Some typical values of the band gap are 3.6 eV for SrSi6N8, 1.8 eV for BaTaO2N, 3.14 eV for NaNO2, 1.91 eV for C8H22N2OBi2I8, 1.19 eV for Li3CaMnN3 and 0 eV for TiN.